Ca2GdSbO6 is known to have a band gap of 4.7 eV. Take the band gap of Ca2Pb to be approximately 0.46 eV. For CaBi3, the band gap is zero. Ca5Al2Sb6 has a band gap of around 0.5 eV. The band gap is 3.76 eV in Ca0.95Mn0.05MoO4, against 0.87 eV in Ca3SiO.